Going from Cd0.2995Hg0.7005Te to Ca6As1.01Sb0.99N2, the band gap rises from 0.23 eV to 1.5 eV.

How wide is the band gap in Ca0.999Eu0.001MgSi2O6? It's approximately 7.9 eV.

Calcium selenide (CaSe)'s band gap is about 3.85 eV.

Consider tricalcium tungstate (Ca3WO6), which has a band gap of 3.6 eV.

Another example is CaCd2P2, with a band gap of approximately 1.58 eV.

What is the band gap of calcium metatantalate (CaTa2O6)? It is approximately 4.0 eV.

Ca(ZnSb)2 and calcium stannate (CaSnO3) have band gaps of 0.26 and 4.4 eV, respectively.

The accepted value for the band gap of calcium manganese oxide is about 1.55 eV.